Sr4Ti3O10 (I4/mmm, film, 300 nm) | measured | unit cell c = 28.16 Å
Eu2Si5N8 (Pmn21, 293 K) | measured | unit cell a = 5.709 Å, b = 6.821 Å, c = 9.329 Å, 12.11 Å³ per atom
SrAu3In3 (Pmmn) | measured | unit cell c = 9.049 Å
Mn2GaC (P63/mmc, film, 150 nm, 300 K) | measured | unit cell c = 12.56 Å
La5FeRe3O16 (P-1) | measured | unit cell 12.91 Å³ per atom
C3H3O7N7 (P21/c, 153 K) | measured | unit cell 11.34 Å³ per atom
Hf2Au (I4/mmm) | measured | unit cell a = 3.231 Å, c = 11.606 Å, 20.19 Å³ per atom
C9H11NO3 (P1, 173 K) | measured | unit cell 9.32 Å³ per atom
PbClF (P4/nmm) | measured | unit cell a = 4.11 Å, c = 7.246 Å, 20.40 Å³ per atom
MoH8S4N2 (Pnma, 173 K) | measured | unit cell a = 9.587 Å, b = 6.945 Å, c = 12.2 Å, 13.54 Å³ per atom
CaH12CO9 (C2/c, 233 K) | measured | unit cell 8.22 Å³ per atom
H14PdC4N2Cl2 (P21/c, 293 K) | measured | unit cell 10.42 Å³ per atom
H3C2SN (C2, 293 K) | measured | unit cell 11.53 Å³ per atom
TbTlPd (P-62m) | measured | unit cell a = 7.751 Å, c = 3.771 Å, 21.80 Å³ per atom
LiMnPO4 (Pnma, powder, olivine) | measured | unit cell a = 10.456 Å
Cr2Fe3Si3O12 (Ia-3d) | measured | unit cell a = 11.67 Å, 9.93 Å³ per atom
C13H8BO (P-1, 93 K) | measured | unit cell 10.42 Å³ per atom
Mg2Co12As7 (Pnma) | measured | unit cell a = 12.096 Å, b = 3.67 Å, c = 24.93 Å
KFe1.966Co0.034As2 (I4/mmm) | measured | unit cell c = 13.871 Å
Zr0.36Hf0.64NiSn (F-43m) | measured | unit cell a = 6.098 Å
Si2N2O (Cmc21) | measured | unit cell a = 8.872 Å, b = 5.492 Å, c = 4.849 Å, 11.82 Å³ per atom
ZrP2S6 (P42/m) | measured | unit cell a = 6.682 Å, c = 9.489 Å
EuGe3Pt (I4mm, powder, 293 K) | measured | unit cell a = 4.463 Å, c = 10.062 Å
EuPdGa3 (Cmcm) | measured | unit cell a = 6.407 Å, b = 10.382 Å, c = 5.937 Å
Ca(HO)2 (P-3m1, powder, 293 K) | measured | unit cell a = 3.594 Å, c = 4.91 Å
La1.94Sr0.06CuO4 (Cmce) | measured | unit cell a = 5.351 Å
Na3CaMg3AlF14 (R-3m) | measured | unit cell a = 7.161 Å, c = 17.594 Å, 11.84 Å³ per atom
K2Hg3(GeS4)2 (Aea2) | measured | unit cell a = 19.082 Å, b = 9.551 Å, c = 8.287 Å
CaF2 (Fm-3m, powder, fluorite, 302 K) | measured | unit cell a = 5.464 Å
C9H9BrNO (P-1, 296 K) | measured | unit cell 10.70 Å³ per atom
Al5BO9 (Cmc21) | measured | unit cell a = 5.682 Å, b = 14.973 Å, c = 7.692 Å, 10.91 Å³ per atom
CeCuGe (P6/mmm) | measured | unit cell c = 3.966 Å